Bandgap
- magnesium molybdate: 4.97 eV
- Mg(SbO3)2: 4.05 eV
- Li4MgGe2S7: 4.12 eV
- cesium magnesium trichloride: 8.5 eV
- magnesium tin nitride: 2.3 eV
- magnesium silver antimonide: 0.16 eV
- Na2MgPb: 0 eV
- MgTi(NiSb)2: 0.22 eV
- dimagnesium germanide (Mg2Ge): 0.54 eV
- Mg2SnS4: 2.05 eV